Some typical values of the bandgap are 5.1 eV for CdSiO₃, 0.24 eV for TiSiRu₂, 4.4 eV for Ba₃Zn₆(TeO₆)(Si₂O₇)₂, 9.0 eV for SiO₂, 4.96 eV for Ca₂Si₅N₈ and 4.35 eV for Sr₂SiS₄.